Laboratory data

CrPS4 (C2/m, powder, 4 K): Lattice constant b (along the Cr chains) of the conventional monoclinic chemical cell at 4 K, in the A-type antiferromagnetic state (ferromagnetic layers alternating in sign along c); the value itself, not a change. b grows on cooling from the paramagnet at 60 K | experimental | value 7.256 A
CoPt (P4/mmm, powder): Lattice constant c (spacing of successive Co planes) of L1_0 CoPt in its ferromagnetic state, moments along c; an absolute value, not a difference between magnetic states | experimental | value 3.685 A